Band gap
- thallium antimony disulfide (TlSbS₂): 1.56 eV
- EuZn₂Sb₂: 0.45 eV
- Ba₂ScSbO₆: 4.2 eV
- Y₂InSbO₇: 2.62 eV